Pt (Fm-3m, with the zero-point energy taken out) | measured | cohesive energy 5.87 eV per atom